| Crystal | E_g (eV) |
|---|---|
| calcium ferrite (CaFe2O4) | 1.9 |
| strontium pyroniobate (Sr2Nb2O7) | 3.9 |
| Ti(SnO2)2 | 1.5 |
| LiNb0.75Ta0.25O3 | 4.1 |
| stannic iodate | 3.96 |
| YAG | 6.5 |
| Pb3Nb2O8 | 2.72 |
| lanthanum titanium trioxide | 0.2 |
| Bi2InNbO7 | 2.7 |
| bismuth pyrotitanate | 3.0 |